CuPbAsS3 and Ag0.5In0.5ZnS2 have band gaps of 1.33 and 1.95 eV, respectively. Cu3NbS3.4Se0.6 is a semiconductor with a band gap of around 2.44 eV. With a band gap of 1.5 eV, NaSn0.5Fe0.5S2 is a semiconductor. For BaCu3InS4, E_g = 2.02 eV. Li6PS5Cl is known to have a band gap of approximately 3.88 eV.